UMn₂Ge₂ is a metallic conductor, and has no band gap.

Another example is Li₂MgGeO₄, with a band gap of 5.47 eV.

Ag₂GeS₃ exhibits a band gap of 1.98 eV.

What is the band gap of Sr₂ZnGe₂OS₆? It is 3.3 eV.